Table 9. Band gap of some solids
Material	$E_g$ (eV)
LaPt4Ge12	0
LaB4	0
La2Te3	1.4
LaGe2	0
LaCo2AsN	0
LaCu2Si2	0